With an energy gap of 1.81 eV, TlBiP₂S₆ is a semiconductor. Ge₃Bi₂Te₆ exhibits an energy gap of around 0.24 eV.